TiB2
Band gap: 0 eV

Ti2Rh
Band gap: 0 eV

La5Ti2AgS5O7
Band gap: 2.2 eV

Ti0.9688V0.0312O2
Band gap: 3.22 eV

Cs2TiBr2I4
Band gap: 1.04 eV

Rb3Ti3P5O20
Band gap: 3.54 eV